Experimental results

Researchers measured EuCl2 (Fm-3m) and found that its melting point is 1125 K. When CaTiO3 (Pm-3m, powder) is measured, the melting point is 2220 K. When Mg2Si (Fm-3m) is measured, the melting point is 1343 K. Researchers measured K2Te (Fm-3m) and found that its melting point is 1193 K. Researchers measured CrB2 (P6/mmm) and found that its melting point is 2443 K. Researchers measured RbCl (Fm-3m) and found that its melting point is 997.1 K. Researchers measured BaP2 (P21/c) and found that its melting point is 1053 K. Researchers measured Ni3(PO4)2 (P21/c) and found that its melting point is 1618 K.